What is the bandgap of Te2V2O9? It is approximately 2.0 eV.

ScV0.2P0.8O4 is a wide-gap material with a bandgap of around 4.18 eV.

For V2Zn3O8, the bandgap is approximately 2.96 eV.

TlV6S8 is a metal (E_g = 0 eV).

The bandgap of Zn3Pb3TeV2O14 is 3.68 eV.

CeV2BiO8 has a bandgap of about 1.69 eV.

GdV2BiO8 has a bandgap of around 2.6 eV.

The conduction band of TbV2BiO8 lies 2.62 eV above its valence band.

V3Ge2 is a metallic conductor, and has no bandgap.

For vanadium carbide (VC), the bandgap is zero.